Measured properties

Researchers measured In0.85Ni0.15TaO3.925 (P2/c) and found that its unit cell is c = 5.151 Å.
When CuH4Cl2O2 (Pmna) is measured, the unit cell is a = 8.089 Å, b = 3.746 Å, c = 7.414 Å, 12.48 Å³ per atom.
Researchers measured K2MgF4 (I4/mmm, powder, 298 K) and found that its unit cell is a = 3.973 Å, c = 13.172 Å.
Researchers measured Ba0.96Ca0.04TiO3 (P4mm, 295 K) and found that its unit cell is a = 3.995 Å, c = 4.027 Å.
When VS (P63/mmc) is measured, the unit cell is a = 3.36 Å, c = 5.813 Å, 14.21 Å³ per atom.
Researchers measured Y3Ru2Ge3 (Cmcm) and found that its unit cell is a = 4.248 Å, b = 10.767 Å, c = 13.894 Å.
Researchers measured KMnCuSe2 (I4/mmm) and found that its unit cell is a = 4.091 Å.
When Ca3Be2P4H10O20 (P-1) is measured, the unit cell is 9.86 Å³ per atom.
When H4C3N (P21/c, 5 K) is measured, the unit cell is 9.10 Å³ per atom.
Researchers measured CeAuAl4Ge2 (R-3m) and found that its unit cell is a = 4.238 Å, c = 31.613 Å.
When CaFe5As3 (P21/m, 293 K) is measured, the unit cell is 14.78 Å³ per atom.
Researchers measured CdO (Fm-3m) and found that its unit cell is a = 4.697 Å, 12.95 Å³ per atom.
When BaFe1.857Co0.143As2 (I4/mmm) is measured, the unit cell is a = 3.96 Å, c = 12.984 Å.
When Cu3Sb0.98In0.02Se4 (I-42m, 99.2% dense) is measured, the unit cell is a = 5.654 Å, c = 11.253 Å.
When C2H8ON8 (C2/c, 298 K) is measured, the unit cell is 8.92 Å³ per atom.
Researchers measured Ba0.872Ca0.983Sr0.147C2O6 (P321) and found that its unit cell is a = 8.692 Å, c = 6.148 Å.
Researchers measured K2PtAs2 (Cmcm) and found that its unit cell is c = 6.096 Å.
When LaFeO3 (Pnma, powder) is measured, the unit cell is a = 5.56 Å, b = 7.845 Å, c = 5.544 Å.
Researchers measured TmI3 (R-3, powder) and found that its unit cell is a = 7.415 Å.
Researchers measured Pr2Ru2O7 (Fd-3m, powder, 300 K) and found that its unit cell is a = 10.369 Å.
When S (P2/c) is measured, the unit cell is 25.72 Å³ per atom.
Researchers measured TiPt3 (Pm-3m) and found that its unit cell is a = 3.897 Å, 14.80 Å³ per atom.
When C5H3 (P21/c, 100 K) is measured, the unit cell is 9.30 Å³ per atom.
Researchers measured C7H17InO2 (P21/c, 150 K) and found that its unit cell is 9.38 Å³ per atom.